Co(IO3)2 has a 3.7 eV band gap.

The band gap of Sr2MnGe2OS6 is 3.2 eV.

BaSrTa2(NO2)2's band gap is approximately 1.95 eV.

SrHfO3 is known to have a band gap of approximately 6.1 eV.

Yb2O3 is characterized by a band gap of about 4.9 eV.

E_g(Ti0.9375V0.0625O2) = 2.91 eV.